| formula | unit cell, experimental |
|---|---|
| H2SiCO3SF3 (P21/c, 100 K) | 13.62 Å³ per atom |
| C11H8BrN3O (P-1, 120 K) | 10.68 Å³ per atom |